Pb9As4S15
Bandgap: 1.6 eV

BaHf0.057Zr0.943S3
Bandgap: 1.87 eV